Platinum disulfide (Eg = 0.95 eV) is a semiconductor. What is the forbidden gap of VTa₃S₆? It has none, as it is a metal. It takes around 2.15 eV to lift an electron across the forbidden gap of CaCe₂S₄. Dicerium trisulfide possesses a forbidden gap of about 2.0 eV. How wide is the forbidden gap in KCu₃S₂? It's around 1.46 eV. Take the forbidden gap of Cd₄SiS₆ to be approximately 2.75 eV. Consider copper gallium sulfide, which has a forbidden gap of around 2.43 eV. CuBS₂ has a wider forbidden gap (3.61 eV) than K₂BaSnS₄ (3.09 eV). For Cu₃TbS₃, the forbidden gap is approximately 1.62 eV.